Experimental results

CdS (P63mc, 295 K) | experimental | electron mobility 250 cm²/(V s)
InAs (F-43m, 300 K) | experimental | electron mobility 40000 cm²/(V s)
InAs0.05P0.95 (F-43m, 3.5e+16 carriers per cm³, Hall, 300 K) | experimental | electron mobility 2700 cm²/(V s)
Al0.00125Pb0.99875Te (Fm-3m, Hall, 300 K) | experimental | electron mobility 1300 cm²/(V s)
Pb0.75Sn0.25Se (Fm-3m, 1.4e+18 carriers per cm³, Hall, 295 K) | experimental | electron mobility 1200 cm²/(V s)
LiZnP (F-43m, 1e+16 carriers per cm³, Hall, 295 K) | experimental | electron mobility 25 cm²/(V s)
Al0.3Ga0.7N (P63mc, 1.6e+18 carriers per cm³, Hall, 295 K) | experimental | electron mobility 61 cm²/(V s)
Mg2Si (Fm-3m, Hall, 295 K) | experimental | electron mobility 485 cm²/(V s)
Ga2O3 (C2/m, 295 K) | experimental | electron mobility 180 cm²/(V s)
BiI3 (R-3, drift, 295 K) | experimental | electron mobility 433 cm²/(V s)
TlBr (Pm-3m, drift, 295 K) | experimental | electron mobility 27 cm²/(V s)
GaSb (F-43m, Hall, 295 K) | experimental | electron mobility 7600 cm²/(V s)
SiC (P63mc, 6-layer polytype, 300 K) | experimental | electron mobility 400 cm²/(V s)
Bi2O2Se (I4/mmm, nanostructure, 3e+17 carriers per cm³, in the basal plane, Hall, 300 K) | experimental | electron mobility 440 cm²/(V s)
ZnSe (F-43m, 295 K) | experimental | electron mobility 550 cm²/(V s)
Al0.45Ga0.55N (P63mc, 8.2e+17 carriers per cm³, Hall, 295 K) | experimental | electron mobility 37 cm²/(V s)
PbS (Fm-3m, Hall, 295 K) | experimental | electron mobility 560 cm²/(V s)
TiS3 (P21/m, Hall, 295 K) | experimental | electron mobility 30 cm²/(V s)
Bi0.998V0.994Mo0.006O4 (C2/c, 5e+15 carriers per cm³, Hall, 300 K) | experimental | electron mobility 0.2 cm²/(V s)
AgSbO3 (Fd-3m, film, 200 nm, 3e+18 carriers per cm³, Hall, 295 K) | experimental | electron mobility 8 cm²/(V s)
Ba0.994La0.006SnO3 (Pm-3m, 8e+19 carriers per cm³, Hall, 295 K) | experimental | electron mobility 320 cm²/(V s)
Ba0.9973La0.0027SnO3 (Pm-3m, 3.3e+19 carriers per cm³, Hall, 295 K) | experimental | electron mobility 219 cm²/(V s)
Mg2Ge0.8Si0.2 (Fm-3m, 2.9e+17 carriers per cm³, Hall, 300 K) | experimental | electron mobility 342 cm²/(V s)
ScN (Fm-3m, film, 9.2e+20 carriers per cm³, Hall, 295 K) | experimental | electron mobility 22 cm²/(V s)